Reported measurements

When TmH2 (Fm-3m) is measured, the unit cell is a = 5.09 Å, 10.99 Å³ per atom.
When Fe5Si3 (P63/mcm, powder, hexagonal Mn5Si3-type, 300 K) is measured, the unit cell is a = 6.752 Å, c = 4.741 Å.
Researchers measured CsMnBr3 (P63/mmc) and found that its unit cell is a = 7.618 Å, c = 6.519 Å, 32.76 Å³ per atom.
When Sr3AlAs3 (Cmce, 200 K) is measured, the unit cell is a = 19.149 Å.